Energy gap
- Pr2O3: 3.8 eV
- PrNi5: 0 eV
- PrSi2: 0 eV
- Pr2Rh3Ge5: 0 eV